Ge0.946Sn0.054 (E_g = 0.61 eV) is a semiconductor. SnBr₂ is a wide-gap material whose band gap is 3.4 eV. Ca₂Sn is a semiconductor. Its band gap is approximately 0.9 eV. SnTaS₂ has a band gap of 0 eV. It is a metal. What is the band gap of K₂BaSnS₄? It is 3.09 eV. The conduction band of SrHgSnS₄ lies approximately 2.72 eV above its valence band. For BaCu2Ge0.3Sn0.7Se4, E_g = 1.57 eV. CsSn0.28Ge0.72Br3 exhibits a band gap of around 2.3 eV. PbSnS₂ is known to have a band gap of 1.05 eV. How wide is the band gap in Sn2SbS1.8Se0.2I3? It's 1.6 eV.